Going from tellurium (Te) to BiGaTeO6, the band gap rises from 0.33 eV to 3.49 eV. What is the band gap of silver gallium telluride (AgGaTe2)? It is around 1.32 eV. Titanium ditelluride has no band gap: it is a metal. The band gap of Bi2Te1.584S1.416 is approximately 0.2 eV. Another example is aluminium telluride, with a band gap of 2.5 eV. Take the band gap of lanthanum(III) telluride to be around 1.4 eV. Niobium(IV) telluride has no band gap: it is a metal. GaSe0.32Te0.68 is a semiconductor. Its band gap is about 1.77 eV. With a band gap of approximately 0.46 eV, PbGd2Te4 is a narrow-gap material.